{"formula": "PbS (Fm-3m, 150 K)", "source": "lab-measured", "unit cell": "a = 5.918 Å, 25.91 Å³ per atom"}
{"formula": "CaTiF5 (C2/c, 293 K)", "source": "lab-measured", "unit cell": "14.94 Å³ per atom"}
{"formula": "CeNbO4 (C2/c, 100 K)", "source": "lab-measured", "unit cell": "13.54 Å³ per atom"}
{"formula": "NaB3O5 (P21/c)", "source": "lab-measured", "unit cell": "11.12 Å³ per atom"}
{"formula": "ZrNi3 (P63/mmc)", "source": "lab-measured", "unit cell": "a = 5.309 Å, c = 4.303 Å, 13.13 Å³ per atom"}
{"formula": "C30H18 (C2/c, 173.15 K)", "source": "lab-measured", "unit cell": "a = 22.535 Å, b = 5.356 Å, c = 16.749 Å"}
{"formula": "Tb2MgPd2 (P4/mbm)", "source": "lab-measured", "unit cell": "a = 7.626 Å, c = 3.805 Å, 22.13 Å³ per atom"}
{"formula": "YAl2.8Si0.2 (P63/mmc)", "source": "lab-measured", "unit cell": "a = 6.247 Å, c = 4.59 Å"}
{"formula": "Ba2HoPaO6 (Fm-3m, powder)", "source": "lab-measured", "unit cell": "a = 8.73 Å"}
{"formula": "YBa2Cu3.92Li0.08O8 (Cmmm)", "source": "lab-measured", "unit cell": "b = 27.23 Å"}
{"formula": "RbCuUS3 (Cmcm, 153 K)", "source": "lab-measured", "unit cell": "c = 10.296 Å"}
{"formula": "CsCuUTe3 (Cmcm, 113 K)", "source": "lab-measured", "unit cell": "a = 4.327 Å, b = 16.661 Å, c = 11.337 Å"}
{"formula": "C7H9N2O4P (P-1, 298 K)", "source": "lab-measured", "unit cell": "10.05 Å³ per atom"}
{"formula": "C12H12Br6N6Re (P-1, 287 K)", "source": "lab-measured", "unit cell": "13.48 Å³ per atom"}
{"formula": "SbH9C3SCl4 (C2/c, 293 K)", "source": "lab-measured", "unit cell": "14.96 Å³ per atom"}
{"formula": "TlBr2 (Pnna)", "source": "lab-measured", "unit cell": "a = 8.02 Å, b = 10.35 Å, c = 10.45 Å, 36.14 Å³ per atom"}